| Material | Bandgap (eV) |
|---|---|
| NbS3 (P21/m) | 0.38 |
| KSbS2 | 1.67 |
| HfS1.81Te0.19 | 0.88 |
| NiS2 | 0.27 |
| TiS3 | 1.07 |
| Sr2SiS4 | 4.35 |
| RhAsS | 1.2 |
| CsCuCe2S6 | 2.0 |
| SnS1.2Se0.8 | 1.71 |
| Rb2Hg6S7 | 1.55 |